In2Au has an energy gap of 0 eV. It is a metal.

GaAs0.6P0.4 is a semiconductor with an energy gap of 1.91 eV.

The accepted value for the energy gap of Pb9As4S15 is 1.6 eV.

In3As2P is a semiconductor whose energy gap is approximately 0.7 eV.